formula	hole mass (experimental) [m_e]
GaP (F-43m, heavy holes, 1.6 K)	0.54
TiCoSb (F-43m, half-Heusler C1b, light holes)	0.59
CoP3 (Im-3, polycrystal, 97.5% dense, 295 K)	0.135
WSe2 (P63/mmc, monolayer, single layer)	0.54
InTe (I4/mcm, in the basal plane)	0.2
TePb (Fm-3m, transverse)	0.022
GeS (Pnma, orthorhombic layered, along c, 77 K)	2.44
GaAs (F-43m, heavy holes)	0.51